The band gap is 3.2 eV for barium nickel tungstate (Ba2NiWO6), 7.2 eV for scandium phosphate, 3.1 eV for Bi2Mo2O9, 2.53 eV for SiH0.8O0.1Cl0.1, 2.02 eV for Bi4Br3IO4 and 0.26 eV for La2CoIrO6.